Some typical values of the band gap are 2.5 eV for AsSBr, 1.8 eV for CsCuBr3, 4.23 eV for PbBr2 and 4.39 eV for CuAlBr3Cl.